Consider Sn0.97Ni0.03O2, which has a band gap of approximately 3.76 eV.

How wide is the band gap in NiGa₂S₄? It's 1.5 eV.